Task: give the experimental result for YCo3 (R-3m, powder, for Co, 50 K).
Answer: ordered moment 0.65 μB

Task: give the experimental result for Cr2Te3 (P-31c, trigonal, Cr-deficient NiAs-type, for Cr).
Answer: ordered moment 2.6 μB

Task: give the experimental result for Mn2Mo3O8 (P63mc, powder, for Mn, 2 K).
Answer: ordered moment 4.2 μB

Q: What ordered moment has been measured for Tb2Sn2O7 (Fd-3m, powder, cubic pyrochlore, for Tb, 0.1 K)?
A: 5.9 μB.